SrTmCuS₃ has an energy gap of 2.57 eV.

NaCu₅S₃ and CuInS₂ have energy gaps of 0.49 and 1.53 eV, respectively.

Ti0.995Cu0.005O2's energy gap is around 3.17 eV.

Going from CuHgSCl to CuBr, the energy gap rises from 1.52 eV to 2.99 eV.

CuAuSe₄ is known to have an energy gap of about 0.52 eV.

Take the energy gap of Cu0.665Ga0.635Ge0.36S2 to be 2.28 eV.

The conduction band of Cu₃N lies 1.75 eV above its valence band.

Eg(CuSbS₂) = 1.5 eV.